Measurements on CsPr2CuS4 (Cmcm, 293 K) yield a unit cell of b = 14.331 Å.
Measurements on ZnC6O2N4H4 (P212121, 293 K) yield a unit cell of a = 5.995 Å, b = 10.54 Å, c = 12.586 Å, 11.70 Å³ per atom.
Measurements on ScSnAu (F-43m) yield a unit cell of a = 6.419 Å, 22.04 Å³ per atom.
Measurements on CaCO3 (Pnma) yield a unit cell of a = 7.158 Å, b = 8.476 Å, c = 4.129 Å, 12.53 Å³ per atom.
By experiment, one obtains for CoBiC3O3 (I41/amd) a unit cell of a = 14.731 Å, c = 10.574 Å, 17.93 Å³ per atom.
By experiment, one obtains for Ti5RhSb2 (I4/mcm) a unit cell of a = 10.486 Å.
By experiment, one obtains for Ba4Ga4SnSe12 (P-421c, 153 K) a unit cell of a = 13.607 Å, c = 6.51 Å, 28.69 Å³ per atom.
By experiment, one obtains for TiNbO4 (P42/mnm) a unit cell of c = 2.994 Å.
Measurements on La3Sn13Rh4 (Pm-3n) yield a unit cell of a = 9.745 Å, 23.14 Å³ per atom.
Measurements on ErTlS2 (R-3m) yield a unit cell of a = 3.961 Å, c = 22.44 Å.
Measurements on Ba2BiRuO6 (Cmcm, 293 K) yield a unit cell of a = 6.036 Å, b = 10.353 Å, c = 20.294 Å, 15.85 Å³ per atom.
By experiment, one obtains for CaSiSnO5 (C2/c) a unit cell of c = 7.156 Å.
Measurements on C4H4FN3O (P21/c, 150 K) yield a unit cell of a = 4.063 Å.
By experiment, one obtains for BaFe2Se2O (Pmmn, powder, 2 K) a unit cell of a = 4.126 Å, b = 9.838 Å, c = 6.701 Å.
By experiment, one obtains for PdBr2 (C2/c) a unit cell of c = 6.59 Å.
Measurements on Rb2KIn0.98Ce0.02F6 (Fm-3m) yield a unit cell of a = 9.092 Å.
Measurements on CeNi4Mn (F-43m, powder, cubic MgCu4Sn-type, 300 K) yield a unit cell of a = 6.989 Å.
By experiment, one obtains for Fe2.036Ti0.952Al1.036 (Fm-3m) a unit cell of a = 5.881 Å.
Measurements on SnRh (P213) yield a unit cell of a = 5.134 Å, 16.92 Å³ per atom.
By experiment, one obtains for Ni3P (I-4) a unit cell of a = 8.95 Å, c = 4.385 Å, 10.98 Å³ per atom.
Measurements on NaFeGe2O6 (C2/c, 295 K) yield a unit cell of a = 10.008 Å, b = 8.948 Å, c = 5.523 Å.
By experiment, one obtains for Ba2In5As5 (Pnma, 293 K) a unit cell of a = 17.461 Å, b = 4.29 Å, c = 17.961 Å, 28.03 Å³ per atom.
Measurements on B2W (P63/mmc, polycrystal) yield a unit cell of a = 2.986 Å, c = 13.887 Å.
Measurements on Pb0.589Cd0.292Sr0.119F2 (Fm-3m) yield a unit cell of a = 5.761 Å.